Experimental results

[lab-measured] BaTiO3 (Pm-3m, powder, 300 K): Zr-O nearest-neighbour bond length around Zr on the Ti site in cubic BaTi0.75Zr0.25O3 at 300 K (the same at 30% and 35% Zr): value = 2.1 A